What is the bandgap of B12Y? It has none, as it is a metal. B4.3C is characterized by a bandgap of around 2.09 eV. Indium orthoborate (InBO3) is characterized by a bandgap of about 5.3 eV. The valence and conduction bands of LiAlB14 are separated by about 1.82 eV. AuGa is a metal, with no bandgap. The bandgap of gold diantimonide (AuSb2) is 0 eV, as it is metallic. The bandgap of Au3Cu is 0 eV, as it is metallic. Rubidium tetrachloroaurate(III) (RbAuCl4) has a bandgap of about 2.37 eV. CeAu2Si2 has no bandgap: it is a metal. La2Au3Sn6 has no bandgap: it is a metal.